RbSc(SeO3)2 is a wide-gap material with an energy gap of 4.9 eV.

PdSc has no energy gap: it is a metal.

ScGa3 has an energy gap of 0 eV. It is a metal.

Another example is ScBr3, with an energy gap of 3.5 eV.

It takes approximately 0.38 eV to lift an electron across the energy gap of ScNiSb.

The conduction band of Lu0.5Sc0.5FeO3 lies around 1.75 eV above its valence band.

ScV0.6P0.4O4 is a wide-gap material whose energy gap is 3.2 eV.

What is the energy gap of ScPt2? It has none, as it is a metal.

It takes 3.5 eV to lift an electron across the energy gap of CuScO2.

Gd1.05Sc0.95Se3 has a 1.2 eV energy gap.